With an energy gap of 3.22 eV, LaNb3O9 is a wide-gap material. $E_g$(La2MoO6) = 3.65 eV. The accepted value for the energy gap of LaOMnAs is 1.07 eV. LaPd2Sb2 is a metal ($E_g$ = 0 eV). La2Te3 is a semiconductor whose energy gap is approximately 1.4 eV. Sr0.93La0.07TiO3 exhibits an energy gap of 3.15 eV. $E_g$(LaPdBi) = 0.05 eV. The energy gap of LaZn11 is 0 eV, as it is metallic. The valence and conduction bands of La4FeSb2S10 are separated by 1.0 eV. La3Se4Cl is a semiconductor. Its energy gap is about 1.75 eV.